Some typical values of the band gap are 0 eV for YB₂C₂, 4.32 eV for K₂Pb₃C₃O₉F₂, 2.64 eV for EuC₄O₄, 0 eV for Y₂C₂Br₂, 0 eV for KC₃ and 2.91 eV for C₂₀H₆F₁₂N₂S₂.